Band gap
- Pb0.88Ge0.12Se: 0.28 eV
- Ge2SeS: 1.28 eV
- Ge30P16Te8: 0.62 eV
- Cu0.735Ga0.71Ge0.285S2: 2.11 eV
- Ge(SeO3)2: 5.27 eV
- Sr2ZnGe2OS6: 3.3 eV
- Si0.046Ge0.945Sn0.009: 0.7 eV
- CeCu2Ge2: 0 eV
- Pb2Ge(SeO3)4: 4.1 eV
- Li4CdGe2S7: 3.6 eV